Na2Ta4O11 possesses a bandgap of 4.3 eV.

Take the bandgap of NaHfCuSe3 to be about 1.3 eV.